Measured properties

As measured, Ac2O3 (P-3m1) is found to have a unit cell of a = 4.08 Å, c = 6.3 Å, 18.16 Å³ per atom.